Mo5SiB2 is a metal (Eg = 0 eV). Ga0.997B0.003Se and Pb2BO3Br have bandgaps of 1.96 and 3.33 eV, respectively. The valence and conduction bands of CaB6 are separated by approximately 1.0 eV. ScB2 is a metal (Eg = 0 eV). RuB2 is metallic, so its bandgap is 0 eV. How wide is the bandgap in MgB7? It's around 1.9 eV. LiAlB14 is characterized by a bandgap of around 1.82 eV. For YRh3B, the bandgap is zero. For MoB, the bandgap is zero.